Values from experiment

formula	Vickers hardness (measured) [GPa]
Si2N2O (Cmc21)	19
Zr0.942Y0.058O1.971 (P42/nmc, load 98 N)	13.82
TiAl3 (I4/mmm, polycrystal, load 2.34 N)	5
YB12 (Fm-3m, polycrystal, load 0.49 N)	40.9